$E_g$(Bi2Te2.1Se0.9) = 0.33 eV. $E_g$(Sm2Te3) = 0.7 eV. AgTe has a wider forbidden gap (0.73 eV) than Te (0.33 eV). $E_g$(K6CdTe4) = 2.51 eV. Ba2YGaTe5 has a 1.08 eV forbidden gap.